Measured properties

Experiment gives GaAs0.45Sb0.55 (F-43m, photoluminescence peak, 77 K) a band gap of 0.83 eV.

Experiment gives Ag2Se (P212121, polycrystal) a band gap of 0.2 eV.

Experiments find that (Al0.17Ga0.83)2O3 (C2/m, beta, monoclinic, XPS energy-loss onset) has a band gap of 5.03 eV.

Experiment gives SiC (R3m, the lowest indirect exciton gap, at an unstated temperature) a band gap of 2.85 eV.

Experiments find that GaAs0.977Bi0.023 (F-43m, contactless electroreflectance, 300 K) has a band gap of 1.24 eV.

Experiments find that CuGa0.27In0.73Se2 (I-42d, absorption edge from reflectance and transmittance) has a band gap of 1.18 eV.

Experiment gives K2Cu2ThS4 (C2/m, optical measurement) a band gap of 2.17 eV.

Experiment gives MnGa2S4 (I-4, spectroscopic ellipsometry, along c) a band gap of 3.75 eV.

Experiment gives Ba2GdSbO6 (Fm-3m, UV-Vis reflectance) a band gap of 4.46 eV.

Experiments find that CuIn0.6Ga0.4S0.8Se1.2 (I-42d, optical absorption, 295 K) has a band gap of 1.42 eV.

Experiments find that Bi2O3 (P-421c, film, tetragonal beta-Bi2O3, UV-Vis transmittance) has a band gap of 2.75 eV.

Experiment gives AlN (P63mc, film, wurtzite, XPS energy loss onset) a band gap of 6.18 eV.

Experiment gives DyVO4 (I41/amd, nanostructure, diffuse reflectance) a band gap of 3.78 eV.

Experiments find that Sb2Se0.79S2.21 (Pnma, nanostructure, room-temperature UV-vis-NIR absorption) has a band gap of 1.48 eV.

Experiments find that Al0.7Ga0.3N (P63mc, deep level optical spectroscopy, 297 K) has a band gap of 4.95 eV.

Experiments find that Zr(WO4)2 (P213) has a band gap of 4.0 eV.